Values from experiment

## BaTiO3 (Amm2)
Experimental results
unit cell: a = 3.99 Å, b = 5.669 Å, c = 5.682 Å

## Ti3SiC2 (P63/mmc, powder)
Experimental results
unit cell: c = 17.651 Å

## AlGa(CuTe2)2 (I-42d)
Experimental results
unit cell: a = 5.971 Å, c = 11.877 Å

## TiPO4 (Cmcm)
Experimental results
unit cell: a = 5.298 Å, b = 7.911 Å, c = 6.347 Å

## PuPd3 (Pm-3m)
Experimental results
unit cell: a = 4.077 Å, 16.94 Å³ per atom

## Zn4B6SeO12 (I-43m, 20 K)
Experimental results
unit cell: a = 7.681 Å, 9.85 Å³ per atom

## Ba3Sc1.5In0.5Cu2S2O5 (I4/mmm)
Experimental results
unit cell: c = 27.218 Å

## LuB12 (Fm-3m)
Experimental results
unit cell: a = 7.465 Å

## KErP4O12 (P21)
Experimental results
unit cell: 13.68 Å³ per atom

## La0.95Sr0.05GaO3 (Pnma, 90% dense)
Experimental results
unit cell: c = 5.518 Å

## Dy4Si2S3O7 (I41/amd)
Experimental results
unit cell: a = 11.698 Å, c = 13.616 Å, 14.56 Å³ per atom

## YFeO3 (Pnma, powder)
Experimental results
unit cell: a = 5.576 Å, b = 7.6 Å, c = 5.28 Å